Consider GeSbBiTe4, which has a band gap of approximately 0.2 eV.

Another example is PbBi4Te7, with a band gap of about 0.2 eV.

It takes around 0.27 eV to lift an electron across the band gap of Mg3Sb1.4Bi0.6.

Bismuth silicon oxide (Bi12SiO20) exhibits a band gap of 3.25 eV.

How wide is the band gap in Cd2BiVO6? It's approximately 2.78 eV.

Bi2Te2Se is a narrow-gap material whose band gap is around 0.3 eV.

The conduction band of Hg3Bi2S2Cl8 lies 3.26 eV above its valence band.

Bi2Pt is a metal, with no band gap.

How wide is the band gap in SnBi2S4? It's 0.54 eV.

KBiSe2 (alloy) has a 0.84 eV band gap.